C18H42Bi2I9N3 is a semiconductor with an energy gap of 2.02 eV. Take the energy gap of Tm(IO3)3 to be around 4.1 eV. Consider iridium(III) iodide, which has an energy gap of around 1.49 eV. How wide is the energy gap in Bi5O7I? It's 2.59 eV.